The energy gap of elemental iodine (1.3 eV) is narrower than that of Bi4BrI3O4 (1.78 eV).

With an energy gap of approximately 2.39 eV, TlPb2Br0.5I4.5 is a semiconductor.

Bi4Cl3IO4 has an energy gap of about 2.24 eV.

Eg(cadmium iodide (CdI2)) = 3.5 eV.

Silver bismuth tetraiodide is characterized by an energy gap of approximately 1.72 eV.

Potassium iodide (KI) (Eg = 6.2 eV) is an insulator.

Consider Ag3SI (β), which has an energy gap of approximately 1.11 eV.

Eg(Cs2SnI5.28Br0.72) = 1.29 eV.

How wide is the energy gap in Sn2SbSe2I3? It's 1.22 eV.